Laboratory data

When SmIr2 (Fd-3m, polycrystal, 2 K) is measured, the saturation moment per atom is 0.11 μB.

Researchers measured Nb3CrS6 (P6322) and found that its saturation moment per atom is 0.27 μB.

When Eu0.95Fe4Sb12 (Im-3, 5 K) is measured, the saturation moment per atom is 0.2832 μB.

Researchers measured Dy (P63/mmc) and found that its saturation moment per atom is 10.33 μB.

When Fe1.75Mn0.25CrAl (Fm-3m, 2 K) is measured, the saturation moment per atom is 0.335 μB.

Researchers measured CrNiP (Pnma, polycrystal, 4.2 K) and found that its saturation moment per atom is 0.272 μB.

Researchers measured Mn2GaCo0.75V0.25 (F-43m, 5 K) and found that its saturation moment per atom is 0.2775 μB.

Researchers measured Co0.75Mn0.25Fe2O4 (Fd-3m, 5 K) and found that its saturation moment per atom is 0.4232 μB.

Researchers measured CeAu2Ge2 (I4/mmm, ThCr2Si2-type tetragonal, 2 K) and found that its saturation moment per atom is 0.372 μB.

Researchers measured MnNiSb (F-43m, film, 5 K) and found that its saturation moment per atom is 1.333 μB.

Researchers measured Co2FeSi (Fm-3m, film, 20 nm, L2_1 full Heusler) and found that its saturation moment per atom is 1.525 μB.

Researchers measured GdTiGe (I4/mmm, polycrystal, 10 K) and found that its saturation moment per atom is 2.333 μB.

When ErAl3 (Pm-3m, 2 K) is measured, the saturation moment per atom is 1.163 μB.

Researchers measured NaYbO2 (R-3m, powder, 0.47 K) and found that its saturation moment per atom is 0.34 μB.

Researchers measured EuCu2As2 (I4/mmm, powder, ThCr2Si2-type tetragonal, 1.8 K) and found that its saturation moment per atom is 1.4 μB.

Researchers measured Ca2CrSbO6 (P21/c, powder, 5 K) and found that its saturation moment per atom is 0.236 μB.

Researchers measured Fe3O4 (Fd-3m, nanostructure, 5 K) and found that its saturation moment per atom is 0.5306 μB.

When CoRhMnGe (F-43m, LiMgPdSn-type (Y-type) cubic Heusler, 5 K) is measured, the saturation moment per atom is 1.225 μB.

When MnB (Pnma, ceramic, orthorhombic FeB-type, 5 K) is measured, the saturation moment per atom is 0.915 μB.

Researchers measured TbAl2 (Fd-3m, polycrystal, 2 K) and found that its saturation moment per atom is 2.987 μB.

Researchers measured EuAu5 (P6/mmm, 2 K) and found that its saturation moment per atom is 1.167 μB.

When UCu2Si2 (I4/mmm, 4.2 K) is measured, the saturation moment per atom is 0.31 μB.

When YCo4Si (P6/mmm, 5 K) is measured, the saturation moment per atom is 0.4491 μB.

When Pr0.076923Fe0.446154Ga0.476923 (Immm, 5 K) is measured, the saturation moment per atom is 1 μB.

When FeBr2 (P-3m1, 4.2 K) is measured, the saturation moment per atom is 1.416 μB.

Researchers measured HoCoC2 (Amm2, 2 K) and found that its saturation moment per atom is 1.775 μB.

When MnCr2O4 (Fd-3m) is measured, the saturation moment per atom is 0.1714 μB.

When Co1.3MnGa1.7 (F-43m, 5 K) is measured, the saturation moment per atom is 0.0425 μB.

Researchers measured GdCdPd (P-62m, 4.2 K) and found that its saturation moment per atom is 2.433 μB.

When PrSi (Pnma, FeB-type orthorhombic, 2 K) is measured, the saturation moment per atom is 1.44 μB.

Researchers measured NiCo2O4 (Fd-3m, 50 nm, 2 K) and found that its saturation moment per atom is 0.2857 μB.

When GaV4S8 (R3m) is measured, the saturation moment per atom is 0.06154 μB.